Table 1. Energy gap of some solids
Material	Eg (eV)
Ni3Ga	0
NiAs	0
CeNi	0
NiCl2	4.7
Sn0.97Ni0.03O2	3.76
NiO	3.85
CaNi3	0
Ni3P	0
Li0.016Ni0.984O	3.85
MgNi3C	0